Reported measurements

composition & method & unit cell \\
\hline
ZnC6O6N2H6 (P-1, 293 K) & experiment & 9.71 Å³ per atom \\
FeBPbO4 (Pnma, 293 K) & experiment & a = 7.009 Å, b = 5.941 Å, c = 8.334 Å, 12.39 Å³ per atom \\
Sc3RuC4 (Immm, 293 K) & experiment & a = 3.311 Å, b = 4.489 Å, c = 12.385 Å, 11.51 Å³ per atom \\
C25H18N4OS (P-1, 295 K) & experiment & a = 6.982 Å, b = 9.217 Å, c = 16.928 Å \\
Tm2Sn2O7 (Fd-3m) & experiment & a = 10.331 Å \\
BaSbSe2F (P-1, 293 K) & experiment & 26.88 Å³ per atom \\
AgPH12C6SN3 (P212121, 150 K) & experiment & a = 8.029 Å, b = 9.855 Å, c = 14.378 Å, 11.85 Å³ per atom \\
NaSO2 (P2/c) & experiment & b = 6.552 Å, c = 6.578 Å \\
CeSi (Pnma, powder, 295 K) & experiment & a = 8.301 Å, b = 3.966 Å, c = 5.965 Å \\
Eu5Bi3 (P63/mcm) & experiment & a = 9.555 Å, c = 7.326 Å \\
TbInAg2 (Fm-3m) & experiment & a = 6.896 Å, 20.50 Å³ per atom \\
TiCu2In (Fm-3m) & experiment & a = 6.228 Å \\
Tl4HgBr6 (P4/mnc) & experiment & a = 8.978 Å, c = 8.812 Å, 32.29 Å³ per atom \\
Al2Si2PbO8 (P-3, powder) & experiment & a = 5.25 Å \\
C9H9N3O2 (P-1, 298 K) & experiment & 9.28 Å³ per atom \\
Ba4NbMn3O12 (R-3m, powder, 12R hexagonal perovskite, hexagonal setting, 300 K) & experiment & a = 5.733 Å, c = 28.166 Å \\